| Material | Band gap (eV) |
|---|---|
| Cs3ZnI5 | 4.33 |
| K2Zn3S4 | 3.7 |
| ZnTa2O6 | 4.36 |
| Zn2PN3 | 3.7 |
| Ba3Zn6(TeO6)(Si2O7)2 | 4.4 |
| Zn2NF | 2.8 |
| RbZn4As3 | 0.58 |
| BaZn(TeO3)Cl2 | 4.48 |
| Cd0.9716Zn0.0284Te | 1.53 |
| ZnYb2S4 | 2.5 |